The band gap is 2.4 eV for Cs₂HgSe₂(H₂O)₂, 3.79 eV for CaLa₄Ti₄O₁₅, 6.2 eV for BBO and 5.1 eV for yttrium orthotantalate.